GeLaPt is a metal, with no band gap.

Ge₅La is a metal (E_g = 0 eV).

The band gap of lanthanum trihydride is 1.87 eV.

LaPt₅ has a band gap of 0 eV. It is a metal.